Energy gap
- aluminum nitride (AlN): 6.2 eV
- silver aluminium oxide (AgAlO₂): 2.95 eV
- Zr₃Al: 0 eV
- ytterbium dialuminide: 0 eV
- Ba₂AlSbS₅: 2.57 eV
- CuAlGaO₄: 1.87 eV